Table 8. Bandgap of some solids
Material	E_g (eV)
CaLa₄Ti₄O₁₅	3.79
CaNi₂As₂	0
Na₂Ca₂(CO₃)₃	6.05
Ca₅(PO₄)₂(SiO₄)	5.16